HfIrSi
Band gap: 0 eV

iridium diselenide
Band gap: 1.0 eV

CeIr₂
Band gap: 0 eV

Sn₄Ir
Band gap: 0 eV

GeIrZr
Band gap: 0 eV

IrOs₃
Band gap: 0 eV

B₄Ir₄Tm
Band gap: 0 eV

Ge₅Ir₃La₂
Band gap: 0 eV

CuIr₂S₄
Band gap: 0.15 eV

Ir₂La
Band gap: 0 eV